Band gap
- Rb4GeP4Se12: 2.0 eV
- As0.19P0.81: 0.2 eV
- NbPRh: 0 eV
- MgGeP2: 2.0 eV
- OsP4: 0.4 eV
- Ag3PS4: 2.43 eV